Energy gap
- calcium thioaluminate: 4.63 eV
- AlSnBO4: 3.73 eV